Band gap
- Ca4Bi6O13: 2.82 eV
- Ba2B5O9Cl: 6.56 eV
- tin monoxide (SnO): 0.7 eV
- silver(I) periodate: 1.69 eV
- NGO: 3.8 eV
- Li3CuO3: 0.88 eV